{"formula": "USbTe (P4/nmm, along c, at 2 K, by magnetisation, on a single crystal)", "source": "experimental", "net moment [μB per formula unit]": 1.9}
{"formula": "MnSnPt (F-43m)", "source": "experimental", "net moment [μB per formula unit]": 3.4}
{"formula": "CeCuSi (P63/mmc, roughly, extrapolated to zero field, at 4.2 K, by high-field magnetisation, on a powder)", "source": "experimental", "net moment [μB per formula unit]": 1.2}
{"formula": "Fe2B (I4/mcm, at a low temperature, by magnetometry, on a single crystal)", "source": "experimental", "net moment [μB per formula unit]": 3.8}
{"formula": "CdVO3 (Pnma, roughly, at 2 K, by SQUID magnetometry, on a polycrystal)", "source": "experimental", "net moment [μB per formula unit]": 1}
{"formula": "CrNiAs (P-62m, at 4.2 K, from magnetisation, by an Arrott plot, on a polycrystal)", "source": "experimental", "net moment [μB per formula unit]": 1.1}